Experimental results

compound & method & unit cell \\
\hline
Ag0.149Pd0.851 (Fm-3m, 138 nm) & experiment & a = 3.926 Å \\
TiO2 (I41/amd, 298 K) & experiment & a = 3.785 Å, c = 9.52 Å, 11.37 Å³ per atom \\
Sb2O3 (Pccn, powder, beta, orthorhombic valentinite, 300 K) & experiment & a = 4.912 Å, b = 12.47 Å, c = 5.415 Å \\
Dy2In16Pt7 (Cmmm) & experiment & a = 12.111 Å, b = 19.978 Å, c = 4.395 Å, 21.27 Å³ per atom \\